LaTa3O9
Energy gap: 3.87 eV

Ba0.4Sr0.6Nb2O6
Energy gap: 3.35 eV

SiO2
Energy gap: 9.0 eV

SrSnO3
Energy gap: 4.16 eV

Li2CO3
Energy gap: 7.5 eV

Y3GaO6
Energy gap: 5.49 eV

TbO2
Energy gap: 2.0 eV

La2MoO6
Energy gap: 3.65 eV

Zn2Mo3O8
Energy gap: 1.9 eV

Cd2Ta2O7
Energy gap: 3.35 eV